Gap
- KTbSe4: 1.65 eV
- HfSe2: 1.13 eV
- GaTe0.6Se0.4: 1.78 eV
- Ge(SeO3)2: 5.27 eV
- Pb0.91Ge0.09Se: 0.28 eV
- RbPbPSe4: 2.07 eV
- Cs4GeP4Se12: 2.0 eV
- K2Zn3Se4: 3.0 eV
- SmMo6Se8: 0 eV
- Cu3NbS3.2Se0.8: 2.43 eV